BaSbPt is a metallic conductor, and has no gap.

Gallium antimonide (GaSb)'s gap is around 0.7 eV.

The valence and conduction bands of Si₂Sb₂Te₅ are separated by approximately 0.62 eV.

K₂SbF₂Cl₃'s gap is approximately 4.01 eV.

Another example is Cu₃SbSe₃, with a gap of around 0.95 eV.

Mg3Sb1.2Bi0.8 (Eg = 0.24 eV) is a narrow-gap material.

Lanthanum diantimonide has a gap of 0 eV. It is a metal.

Tl₇Sb₂ is a metal, with no gap.

For trisodium antimonide (Na₃Sb), the gap is around 1.1 eV.

Aluminum antimonide (AlSb) is a semiconductor. Its gap is 1.6 eV.